Going from Cu2ZnSn0.8Si0.2Se4 to ZnSnO3, the band gap rises from 1.3 eV to 3.5 eV.

The band gap of Sn7Ru3 is 0 eV, as it is metallic.

Take the band gap of SnI2 to be 2.4 eV.

With a band gap of 0.21 eV, Sn1.03Te is a narrow-gap material.

SrSn0.8Al0.2O3 possesses a band gap of 4.0 eV.